{"formula": "HoTe (Fm-3m)", "source": "lab-measured", "unit cell": "a = 6.09 Å, 28.23 Å³ per atom"}
{"formula": "LaTiGe (P4/nmm, powder)", "source": "lab-measured", "unit cell": "c = 8.013 Å"}